SrLaCuS₃
Band gap: 1.86 eV

Cu₃HoS₃
Band gap: 1.65 eV

BiCuSO
Band gap: 1.07 eV

Cu₃PS₃Se
Band gap: 2.06 eV